GeZr3 has a band gap of 0 eV. It is a metal. OsZrP has a band gap of 0 eV. It is a metal. What is the band gap of Zr5Ge3? It has none, as it is a metal. NiZr is a metal (Eg = 0 eV). Ti0.25Zr0.75 is a metal, with no band gap. For CuZr2, the band gap is zero. It takes 1.19 eV to lift an electron across the band gap of Zr0.2Ti0.8S3. ZrI2 is known to have a band gap of 0.1 eV. What is the band gap of Zr2Si? It has none, as it is a metal. How wide is the band gap in BaZr0.5Sn0.5O3? It's 4.2 eV.